Band-gap energy
- TiOBr: 1.65 eV
- CdGa₂O₄: 3.5 eV